Measured properties

formula	unit cell (measured)
Yb2O2Se (P-3m1, 100 K)	c = 6.68 Å